formula, source, melting point [K]
CuAgS (Fm-3m), lab-measured, 936
SbSI (Pnma), lab-measured, 675
InP (F-43m), lab-measured, 1340
La2Zn17 (R-3m), lab-measured, 1247